Band gap
- YCo9Si4: 0 eV
- LuCo3B2: 0 eV
- CoGa3: 0 eV
- UCoAl: 0 eV
- CoSe2: 0 eV
- Ti3Co: 0 eV
- La2Co2Se2O3: 1.4 eV
- CoAl: 0 eV
- U3Sb4Co3: 0 eV
- CoSb3: 0.23 eV